Band gap
- CsBi4Te6: 0.1 eV
- Cd5Te4Se: 1.43 eV
- Bi2Te1.6S1.4: 0.2 eV
- CdTe: 1.48 eV
- CuIn5Te8: 0.94 eV
- Ag2GeTe3: 0.25 eV
- CuGaTe2: 1.23 eV
- Pb0.93Sn0.07Te: 0.16 eV
- Ag2Mo3Te3O16: 2.85 eV
- Li2SnTeO6: 4.0 eV